Cu3PSe4 is a semiconductor with a gap of about 1.35 eV. ZnSnP14 (Eg = 1.6 eV) is a semiconductor.